Values from experiment

When Be (P63/mmc, from the heat capacity) is measured, the Sommerfeld coefficient is 0.17 mJ/(mol K²).

Researchers measured CoGeY (Pnma, below 10 K, from the specific heat, on a single crystal) and found that its Sommerfeld coefficient is 6.6 mJ/(mol K²).

When RhGe (P213, from 4 to 7 K, from the heat capacity, on a polycrystal) is measured, the Sommerfeld coefficient is 2.9 mJ/(mol K²).

Researchers measured Al (Fm-3m, from the low-temperature heat capacity) and found that its Sommerfeld coefficient is 1.35 mJ/(mol K²).

When CaBi2 (Cmcm, after taking off 0.5 for impurity phases, from 0.9 to 1.8 K, from the heat capacity, on a single crystal) is measured, the Sommerfeld coefficient is 4.1 mJ/(mol K²).

When Ni3Sn (P63/mmc, from the heat capacity, on a polycrystal) is measured, the Sommerfeld coefficient is 9 mJ/(mol K²).

Researchers measured LaTe3 (Cmcm, give or take 0.1, with the Fermi surface partly gapped by charge-density waves, from 1.9 to 3.7 K, from the heat capacity, on a single crystal) and found that its Sommerfeld coefficient is 1.1 mJ/(mol K²).

Researchers measured Au (Fm-3m, from the low-temperature heat capacity) and found that its Sommerfeld coefficient is 0.69 mJ/(mol K²).

When LaBe13 (Fm-3c, below 10 K, from the heat capacity, on a single crystal) is measured, the Sommerfeld coefficient is 9.1 mJ/(mol K²).

When YAl2 (Fd-3m, from the low-temperature heat capacity, on a polycrystal) is measured, the Sommerfeld coefficient is 5.47 mJ/(mol K²).

When UGe2 (Cmmm, roughly, at a low temperature, by adiabatic heat-pulse calorimetry, on a single crystal) is measured, the Sommerfeld coefficient is 30 mJ/(mol K²).

Researchers measured LuAl2 (Fd-3m, with a small amount of a second phase, below 20 K, from the heat capacity, on a polycrystal) and found that its Sommerfeld coefficient is 5.6 mJ/(mol K²).

Researchers measured CrSb (P63/mmc, from 0.45 to 20 K, from the heat capacity, on a single crystal) and found that its Sommerfeld coefficient is 4 mJ/(mol K²).

When Ta4Pd3Te16 (C2/m, from 4.5 to 7 K, from the heat capacity, on a dozen single crystals) is measured, the Sommerfeld coefficient is 42.8 mJ/(mol K²).

When CaPtAs (I41md, from the normal-state heat capacity, on a polycrystal and a single crystal) is measured, the Sommerfeld coefficient is 4 mJ/(mol K²).

Researchers measured SrIrO3 (Pnma) and found that its Sommerfeld coefficient is 3 mJ/(mol K²).

Researchers measured BaZnBi2 (I4/mmm, at a low temperature, from the heat capacity, on a single crystal) and found that its Sommerfeld coefficient is 0.48 mJ/(mol K²).

When YbNi2 (Fd-3m, at a low temperature) is measured, the Sommerfeld coefficient is 573 mJ/(mol K²).

Researchers measured NbB2 (P6/mmm, roughly, below 10 K, by relaxation calorimetry, on a polycrystal) and found that its Sommerfeld coefficient is 2.22 mJ/(mol K²).

Researchers measured NbAlNi2 (Fm-3m) and found that its Sommerfeld coefficient is 11.03 mJ/(mol K²).

When Yb2AlSi2 (P4/mbm, below 8 K, from the heat capacity, on a single crystal, or 182 by another analysis of the same data) is measured, the Sommerfeld coefficient is 220 mJ/(mol K²).

When Ce (Fm-3m) is measured, the Sommerfeld coefficient is 12.8 mJ/(mol K²).

Researchers measured Rh17S15 (Pm-3m, at low temperatures, by heat capacity, on a single crystal) and found that its Sommerfeld coefficient is 108.41 mJ/(mol K²).

When SrCo2P2 (I4/mmm, roughly, from the specific heat) is measured, the Sommerfeld coefficient is 40 mJ/(mol K²).

When FeGa5U (P4/mmm) is measured, the Sommerfeld coefficient is 37 mJ/(mol K²).

Researchers measured LaNi5 (P6/mmm) and found that its Sommerfeld coefficient is 34.3 mJ/(mol K²).

Researchers measured BaNiS2 (P4/nmm, below 8 K, by relaxation calorimetry, on single crystals) and found that its Sommerfeld coefficient is 2.15 mJ/(mol K²).

Researchers measured Pt2SnU2 (P42/mnm, by heat capacity) and found that its Sommerfeld coefficient is 327 mJ/(mol K²).

When RuO2 (P42/mnm, from 1.1 to 10 K, from the heat capacity, on a single crystal) is measured, the Sommerfeld coefficient is 5.12 mJ/(mol K²).

When ReO3 (Pm-3m, below 4 K, by quasi-adiabatic calorimetry, on a single crystal) is measured, the Sommerfeld coefficient is 2.8 mJ/(mol K²).

When NpSn3 (Pm-3m, in the antiferromagnetic phase) is measured, the Sommerfeld coefficient is 88 mJ/(mol K²).

When Cu2Lu (Imma, from 1.5 to 300 K, from the heat capacity, on a polycrystal) is measured, the Sommerfeld coefficient is 5.7 mJ/(mol K²).